| Material | $E_g$ (eV) |
|---|---|
| KAg₃Se₂ | 1.0 |
| K₂Ag₂Sn₂S₆ | 2.43 |
| silver sulfate | 3.86 |
| silver orthothioantimonite | 1.8 |